| Material | $E_g$ (eV) |
|---|---|
| Eu2CuO4 | 1.7 |
| silver(I) sulfate (Ag2SO4) | 3.86 |
| tristrontium magnesium disilicate | 5.96 |
| barium metaniobate (BaNb2O6) | 3.77 |